For CsZnErSe3, Eg = 2.63 eV. With a band gap of around 2.31 eV, Cs2ZnGe3Se8 is a semiconductor. The valence and conduction bands of PbTe0.65Se0.35 are separated by around 0.3 eV. What is the band gap of thallium gallium selenide? It is around 1.93 eV.